For Sm₂Ti₂O₇, the band gap is 3.5 eV.

The accepted value for the band gap of Ti(SnO₂)₂ is around 1.5 eV.